Hg₃S₂I₂ is known to have a band gap of 2.25 eV.

The conduction band of BiI lies around 0.14 eV above its valence band.

Another example is KI, with a band gap of approximately 6.2 eV.

Another example is ZnI₂, with a band gap of around 4.75 eV.

C₂₄H₅₆BiI₉N₄ is known to have a band gap of 1.58 eV.

For Rb₂PtI₆, E_g = 1.33 eV.